The energy gap of Ni2Mo3O8 (1.7 eV) is narrower than that of Ba2WO5 (3.9 eV).